CaIrO3
Band gap: 0.34 eV

Ca5Sb2(NH)2
Band gap: 1.88 eV

Ca(ZnSb)2
Band gap: 0.26 eV

Ca3V2O8
Band gap: 3.55 eV